Energy gap
- CuCo2S4: 0 eV
- Co3In2S2: 0 eV